| Compound | $E_g$ (eV) |
|---|---|
| CsSnI2Br | 1.4 |
| Cs2Au2Br6 | 1.6 |
| Cs3Bi0.96Sb1.04Br9 | 2.47 |
| HgBr2 | 3.6 |
| Cs3Bi2Br6.75Cl2.25 | 2.67 |
| Y2C2Br2 | 0 |
| BiSBr | 1.88 |
| CsSnCl2.7Br0.3 | 2.71 |
| SbSeBr | 1.84 |
| CsSnBr0.99Cl2.01 | 2.42 |